The band gap is 0 eV for BiNi, 1.81 eV for Bi₄ClI₃O₄, 0.27 eV for bismuth triselenide (Bi₂Se₃) and 2.52 eV for Hg₄BiS₂Cl₅.